## F7K3Mn2 (I4/mmm)
Lab-measured results
Néel temperature: 58.3 K

## CePd2Si2 (I4/mmm, roughly, from neutron experiments)
Lab-measured results
Néel temperature: 10.2 K

## TlFeSe2 (C2/m, by magnetic susceptibility, on a single crystal)
Lab-measured results
Néel temperature: 290 K

## CaCu3Ti4O12 (Im-3, of the Cu moments, by magnetic susceptibility, on undoped and lightly doped polycrystals, for Cu)
Lab-measured results
Néel temperature: 25.5 K

## TmMnO3 (Pnma, of the Mn moments, by neutron diffraction, on a powder, for Mn)
Lab-measured results
Néel temperature: 42 K

## DyIr2Si2 (I4/mmm, give or take 3, of the Dy moments, for Dy)
Lab-measured results
Néel temperature: 40 K

## CrAs (Pnma, on cooling, by electrical resistivity, on a single crystal)
Lab-measured results
Néel temperature: 263 K

## CeCu5Au (Pnma, by electrical resistivity, on a single crystal)
Lab-measured results
Néel temperature: 2.35 K

## HoPtSi (Pnma, by neutron diffraction and magnetometry)
Lab-measured results
Néel temperature: 3.1 K

## GdTiGe (P4/nmm, by magnetic measurements, on a polycrystal)
Lab-measured results
Néel temperature: 412 K

## DyNiSi2 (Cmcm, of the Dy moments, by magnetic measurements, on a polycrystal, for Dy)
Lab-measured results
Néel temperature: 25 K

## TbSi2Rh2 (I4/mmm, of the Tb moments, by magnetic susceptibility, on a single crystal, for Tb)
Lab-measured results
Néel temperature: 94 K

## SmMn2Ge2 (I4/mmm, of the Mn moments, turning ferromagnetic at 345 K on cooling, by magnetometry and Mössbauer spectroscopy, for Mn)
Lab-measured results
Néel temperature: 385 K

## EuZn2Ge2 (I4/mmm, give or take 0.5, by magnetic susceptibility)
Lab-measured results
Néel temperature: 10 K

## MgVO3 (Cmc21, give or take 0.5, by electron spin resonance and susceptibility)
Lab-measured results
Néel temperature: 5.2 K

## Cu2Cl2O (Fddd)
Lab-measured results
Néel temperature: 70 K

## UNi2Ge2 (I4/mmm, of the U moments, by resonant x-ray scattering, on a single crystal, for U)
Lab-measured results
Néel temperature: 77 K

## CrCuSe2 (R3m, of the Cr moments, for Cr)
Lab-measured results
Néel temperature: 55 K

## B2Co2Tb (I4/mmm, of the Tb moments, by magnetic measurements, for Tb)
Lab-measured results
Néel temperature: 19 K

## Mn(AsO3)2 (P-31m)
Lab-measured results
Néel temperature: 13 K

## KFeF4 (Pmn21, by Mössbauer spectroscopy)
Lab-measured results
Néel temperature: 136.2 K

## USi2Pd2 (I4/mmm, into an incommensurate order, by neutron diffraction, on a single crystal)
Lab-measured results
Néel temperature: 132 K

## Gd2CoGa8 (P4/mmm, of the Gd moments, from the heat capacity, on a single crystal, for Gd)
Lab-measured results
Néel temperature: 20 K

## EuPd2P2 (I4/mmm, from magnetisation and resistivity, on a single crystal)
Lab-measured results
Néel temperature: 18.2 K

## Eu2IrMgO6 (P21/c, roughly, of the Ir moments, by magnetic susceptibility, on a polycrystal, for Ir)
Lab-measured results
Néel temperature: 10.4 K

## HoSi2Pd2 (I4/mmm, by magnetic susceptibility and magnetisation)
Lab-measured results
Néel temperature: 5.8 K

## Eu2O7Ru2 (Fd-3m, roughly, of the Ru moments, by magnetic susceptibility, on a powder, for Ru)
Lab-measured results
Néel temperature: 118 K

## FeCl3 (R-3, roughly, by neutron scattering, on a single crystal)
Lab-measured results
Néel temperature: 8 K

## HgCr2O4 (Fd-3m, on a polycrystal)
Lab-measured results
Néel temperature: 5.8 K

## BaCo2(AsO4)2 (R-3, from the magnetic susceptibility, on a powder)
Lab-measured results
Néel temperature: 5.4 K

## BaMn2P2 (I4/mmm, by magnetic susceptibility, on a single crystal)
Lab-measured results
Néel temperature: 795 K

## ScCrO3 (Pnma, by magnetic susceptibility and heat capacity)
Lab-measured results
Néel temperature: 73 K